YTiO3 is a semiconductor with a gap of 1.0 eV. Mg3(VO4)2 is characterized by a gap of 3.85 eV. Consider AgSbO3 (ilmenite), which has a gap of 2.4 eV. The accepted value for the gap of Ba2DySbO6 is around 4.52 eV. Zn0.07Ga0.93N0.93O0.07 is known to have a gap of approximately 2.89 eV. It takes 3.79 eV to lift an electron across the gap of K0.8Ti1.73Li0.27O4. Ti4O7 and Ag2SO3 have gaps of 0.25 and 3.31 eV, respectively. How wide is the gap in Si2Al4O4N4? It's 5.0 eV. LaCoAsO has no gap: it is a metal.